What is the bandgap of thorium monophosphide? It has none, as it is a metal.

ThTl3 is a metallic conductor, and has no bandgap.

What is the bandgap of KThCuS3? It is 2.95 eV.

CuTh2 has a bandgap of 0 eV. It is a metal.

What is the bandgap of Bi0.3Sb1.7Te3? It is 0.2 eV.

ZnGaTe2 exhibits a bandgap of approximately 1.2 eV.

$E_g$(ZnS0.5Te0.5) = 2.36 eV.

The conduction band of MoH2Te2O8 lies about 3.39 eV above its valence band.

Cu0.68Ag0.3InTe2 is a semiconductor whose bandgap is 0.9 eV.

The valence and conduction bands of Cd0.95Be0.05Te are separated by 1.64 eV.